Measured properties

CHNS (P-1) by measurement -> unit cell 13.7 Å³ per atom
Nb3.92Ge0.08 (Pm-3n) by measurement -> unit cell a = 5.24 Å
LuMn6Ge6 (P6/mmm) by measurement -> unit cell a = 5.2 Å, c = 8.12 Å, 14.6 Å³ per atom
BaLiBO3 (P21/c) by measurement -> unit cell a = 6.37 Å, b = 7.02 Å
C (P6/mmm, film) by measurement -> unit cell c = 3.55 Å
Eu0.884Ba0.116O (Fm-3m) by measurement -> unit cell a = 5.19 Å
C6SCl5 (C2/c, 298 K) by measurement -> unit cell 18.8 Å³ per atom
EuFe2As2 (I4/mmm, powder, tetragonal ThCr2Si2 type, 300 K) by measurement -> unit cell a = 3.92 Å, c = 12.05 Å
CaHBr (P4/nmm, powder) by measurement -> unit cell a = 3.87 Å
MnPt3 (Pm-3m) by measurement -> unit cell a = 3.9 Å, 14.8 Å³ per atom
GaH12C4NCl4 (Pbcm, 180 K) by measurement -> unit cell a = 6.34 Å, b = 12.83 Å, c = 14.1 Å, 13.0 Å³ per atom
CaSb2 (P21/m, monoclinic, 300 K) by measurement -> unit cell a = 4.74 Å, b = 4.18 Å, c = 9.07 Å
NdCuSi (P63/mmc, polycrystal, 295 K) by measurement -> unit cell a = 4.21 Å, c = 7.83 Å
C5H3I (Cc, 100 K) by measurement -> unit cell 13.7 Å³ per atom
C15H10O2 (P-1, 296 K) by measurement -> unit cell a = 3.89 Å, b = 9.38 Å, c = 14.85 Å
BiIrS (P213) by measurement -> unit cell a = 6.14 Å
ZnSnO3 (R-3, powder) by measurement -> unit cell a = 5.28 Å, c = 14.09 Å
Cd2AgAu (Fm-3m) by measurement -> unit cell a = 6.65 Å, 18.3 Å³ per atom
Fe2NiSi (F-43m, inverse Heusler, Hg2CuTi type) by measurement -> unit cell a = 5.67 Å
Ba4TaMn3O12 (R-3m, powder, trigonal 12-layer hexagonal perovskite, hexagonal setting, 300 K) by measurement -> unit cell a = 5.73 Å, c = 28.15 Å
CeO2 (Fm-3m, powder, fluorite, 90 K) by measurement -> unit cell a = 5.41 Å
C9H8N2O (P-1, 293 K) by measurement -> unit cell 9.8 Å³ per atom
TbAsRuO (P4/nmm, 295 K) by measurement -> unit cell a = 4.03 Å, c = 8.07 Å, 16.3 Å³ per atom
CaMn2Bi2 (P-3m1, hexagonal Ce2SO2-type) by measurement -> unit cell a = 4.64 Å, c = 7.63 Å
CuAgSe (Pmmn) by measurement -> unit cell a = 4.07 Å, b = 4.11 Å, c = 6.31 Å, 17.6 Å³ per atom
H3CO3 (P21/c, 100 K) by measurement -> unit cell 8.8 Å³ per atom
CdPH5C4N2O4 (P21/c, 293 K) by measurement -> unit cell 11.0 Å³ per atom
Ba(BiO3)2 (P-31m, powder) by measurement -> unit cell a = 5.58 Å, c = 5.79 Å
K2ZnSi2O6 (C2221, 293 K) by measurement -> unit cell a = 6.3 Å, b = 9.55 Å, c = 10.45 Å, 14.3 Å³ per atom
BaTm2CuO5 (Pnma) by measurement -> unit cell a = 12.1 Å, b = 5.63 Å, c = 7.08 Å, 13.4 Å³ per atom
EuVO4 (I41/amd, powder, zircon, 300 K) by measurement -> unit cell a = 7.24 Å, c = 6.37 Å
H3CN2O (C2/c, 295 K) by measurement -> unit cell 7.6 Å³ per atom